| Crystal | Forbidden gap (eV) |
|---|---|
| K₂CsSb | 1.0 |
| KSmGeSe₄ | 2.2 |
| K₃Ta₂S₁₁ | 2.21 |
| K₂ZnSn₂Se₆ | 1.71 |
| KIO₃ | 4.02 |
| K₂Sn₂S₈ | 2.16 |